The energy gap is 4.7 eV for Y₂O₂S, 2.0 eV for HgIn₂S₄, 2.2 eV for BaCu₃GaS₄, 2.8 eV for Sc₂S₃, 3.18 eV for AgYSiS₄, 2.12 eV for P₂Pd₃S₈, 2.91 eV for Cs₂Ga₂S₅, 0.38 eV for NbS₃ (P21/m), 1.42 eV for GeS0.63Se0.37 and 1.66 eV for HfS1.36Se0.64.